Li12La11Ge16 (Immm, 296 K) | experimental | unit cell a = 4.52 Å, b = 6.99 Å, c = 53.04 Å, 21.5 Å³ per atom
ZrPbS3 (Pnma) | experimental | unit cell a = 9.01 Å, b = 3.77 Å, c = 13.92 Å, 23.6 Å³ per atom
N2H10CoC6O8 (C2/c, 100 K) | experimental | unit cell 9.5 Å³ per atom
C20H17NO8S2 (P1, 294 K) | experimental | unit cell 11.3 Å³ per atom
Al0.934Fe0.156Cu0.91 (Pm-3m) | experimental | unit cell a = 2.94 Å
KLa5C2Cl10 (P21/c) | experimental | unit cell 26.6 Å³ per atom
LaPt5 (P6/mmm) | experimental | unit cell a = 5.39 Å, c = 4.39 Å
NiRh2Se4 (C2/m) | experimental | unit cell 17.7 Å³ per atom
CrFe2Si (Fm-3m) | experimental | unit cell a = 5.68 Å
Bi2Te3 (R-3m, rhombohedral alpha, hexagonal setting) | experimental | unit cell a = 4.38 Å
Ce3ZrSb5 (P63/mcm, 295 K) | experimental | unit cell a = 9.49 Å
LaNb0.8As0.2O4 (C2/c, 295 K) | experimental | unit cell b = 11.65 Å
C2H2ON3 (P21/c, 295 K) | experimental | unit cell 9.7 Å³ per atom
Cu2CoGeSe4 (F222) | experimental | unit cell a = 5.59 Å, b = 5.56 Å, c = 5.49 Å
Bi2Au5F21 (P41212) | experimental | unit cell a = 8.23 Å, c = 25.57 Å, 15.5 Å³ per atom
CoCr0.8Fe1.2O4 (Fd-3m) | experimental | unit cell a = 8.37 Å